{"formula": "CrAuTe4 (P2/m, monoclinic P2/m)", "source": "experimental", "magnetic order": "antiferromagnetic"}
{"formula": "Co2GeO4 (Fd-3m, with k = (1/2, 1/2, 1/2), by neutron diffraction, at low temperature)", "source": "experimental", "magnetic order": "antiferromagnetic"}
{"formula": "ZrCo2 (Fd-3m, down to 4.2 K, by magnetic measurements)", "source": "experimental", "magnetic order": "none"}
{"formula": "TbCo2Ge2 (I4/mmm, of the Tb moments, by neutron diffraction, at low temperature, for Tb)", "source": "experimental", "magnetic order": "antiferromagnetic"}
{"formula": "USeO (P4/nmm, at 4.2 K)", "source": "experimental", "magnetic order": "antiferromagnetic"}
{"formula": "Mn3Pt (Pm-3m, in a triangular pattern)", "source": "experimental", "magnetic order": "antiferromagnetic"}
{"formula": "Ho2Ni2In (Cmmm, of the Ho moments, at 1.5 K, by neutron diffraction, on a powder, for Ho)", "source": "experimental", "magnetic order": "antiferromagnetic"}
{"formula": "Fe3N (P6322)", "source": "experimental", "magnetic order": "ferromagnetic"}
{"formula": "GdPd3 (Pm-3m, down to 1.8 K, by magnetic susceptibility, on a polycrystal)", "source": "experimental", "magnetic order": "antiferromagnetic"}
{"formula": "NdCoGe3 (I4mm, of the Nd moments, incommensurate, with k = (0.494, 0.0044, 0.385), at 1.8 K, by neutron diffraction, on a single crystal and a powder, for Nd)", "source": "experimental", "magnetic order": "antiferromagnetic"}
{"formula": "Ba3TbRu2O9 (P63/mmc, of the Tb moments, with ferromagnetic Tb planes coupled antiferromagnetically along c, by neutron diffraction, at low temperature, for Tb)", "source": "experimental", "magnetic order": "antiferromagnetic"}
{"formula": "CeOsSi3 (I4mm)", "source": "experimental", "magnetic order": "none"}
{"formula": "TiNi2Sn (Fm-3m)", "source": "experimental", "magnetic order": "none"}
{"formula": "ErB4Rh4 (P42/nmc, at 0.54 K, by neutron diffraction, on a single crystal)", "source": "experimental", "magnetic order": "ferromagnetic"}
{"formula": "ErCoSn (Pnma, of the Er moments, in a square-modulated pattern, by neutron diffraction, on a polycrystal, at low temperature, for Er)", "source": "experimental", "magnetic order": "antiferromagnetic"}
{"formula": "YbPtIn (P-62m, by magnetic susceptibility and magnetisation, at low temperature)", "source": "experimental", "magnetic order": "antiferromagnetic"}